Table 2. Band gap of some solids
Material	$E_g$ (eV)
Be3Al2Si6O18	8.9
Ba2CoWO6	2.46
Lu0.5Tm0.5VO4	3.66
Ag2ZrF2(SeO3)2	3.12